Table 8. Bandgap of some solids
Material	Eg (eV)
ScGa₃	0
AgAl0.2Ga0.8O2	2.31
BaGa₂SnSe₆	1.95
Li0.5Ag0.5GaSe2	2.2
Ga₄SnSe₇	2.55
GaNb₄S₈	0.13